Table 4. Band gap of some solids
Material	E_g (eV)
Cu0.88Ag0.1InTe2	0.96
Ba(CuSe)2	1.63
copper thiochromite	0
Ba2ThCu2S5	1.86